Laboratory data

composition & method & formation enthalpy [kJ/mol] \\
\hline
Np2O5 (C2/c, at 298 K) & experiment & -2160 \\
LaFeO3 (Pnma) & experiment & -1350 \\
CrN (Fm-3m, 298 K) & experiment & -117 \\
Sb2Te3 (R-3m, at 298 K, by electromotive force measurements) & experiment & -59 \\
Na2O7U2 (P21/c, at 298 K, by solution calorimetry) & experiment & -3200 \\
CeAl2 (Fd-3m, give or take 0.021, at 300 K, by direct isoperibol calorimetry) & experiment & -150 \\
CaS (Fm-3m, 298 K) & experiment & -473 \\
FeCr2O4 (Fd-3m) & experiment & -1440 \\
CsNH2 (P4/nmm, powder, 298.15 K) & experiment & -118 \\
AgCd (Pm-3m) & experiment & -18 \\
NpO2 (Fm-3m, at 298 K) & experiment & -1080 \\
WF5 (C2/m) & experiment & -1460 \\
NbMn2 (P63/mmc, C14 Laves, MgZn2-type, 298 K) & experiment & -45 \\
BaSO4 (Pnma) & experiment & -1460 \\
LiCl (Fm-3m, 298 K) & experiment & -409 \\
La5Pb4 (Pnma, 300 K) & experiment & -621 \\
YSn3 (Pm-3m) & experiment & -209 \\
RbUO3 (Pm-3m, 298.15 K) & experiment & -1520 \\
BiS0.2Se0.8I (Pnma, 298 K) & experiment & -104 \\
YbPb3 (Pm-3m, 298 K) & experiment & -152 \\
CsN3 (I4/mcm, 298.15 K) & experiment & -20 \\
NiCl2 (R-3m, 298 K) & experiment & -305 \\
C2H6N10O2 (P-1) & experiment & 426 \\
Co2VGa (Fm-3m, powder, 298 K) & experiment & -114 \\